PtCo has no gap: it is a metal. What is the gap of CeCoSi? It has none, as it is a metal. For UCo₂Zn₂₀, the gap is zero. CoGeY is metallic, so its gap is 0 eV. U₂Co₃Si₅ is a metallic conductor, and has no gap. For UCo₂Ge₂, the gap is zero. What is the gap of CoLa₃? It has none, as it is a metal. The gap of BaCo₂Al₉ is 0 eV, as it is metallic. With a gap of 0.23 eV, cobalt triantimonide is a narrow-gap material. Cobalt diarsenide is a narrow-gap material whose gap is about 0.35 eV.